SmInO₃ is characterized by a gap of 4.12 eV. $E_g$(Hg₇InS₆Cl₅) = 2.54 eV. For In0.91Ga0.09As, the gap is approximately 0.47 eV. The accepted value for the gap of CuInS0.4Se1.6 is 0.99 eV.